Table 2. Bandgap of some solids
Material	Eg (eV)
Dy₂O₂Bi	0
LiBiO₃	1.63
BiI₃	1.7
Cs2SnCl4.86Br1.14	4.03